Band gap
- Cu₂CdSnS₄: 1.38 eV
- SnS1.25Se0.75: 1.71 eV